Bi2Te2S's band gap is approximately 0.22 eV.

The valence and conduction bands of BaScCuS3 are separated by 2.06 eV.

Cu2CdGeS2.4Se1.6 is characterized by a band gap of 1.75 eV.

Al2S3 has a 4.1 eV band gap.

SrTb2S4 is a semiconductor whose band gap is about 2.88 eV.

E_g(NbS3 (P21/m)) = 0.38 eV.

Ta2NiS5 (E_g = 0.27 eV) is a narrow-gap material.

With a band gap of approximately 2.61 eV, CsYbZnS3 is a semiconductor.

It takes about 2.58 eV to lift an electron across the band gap of CdGaInS4.

Consider La2CuSbS5, which has a band gap of about 2.06 eV.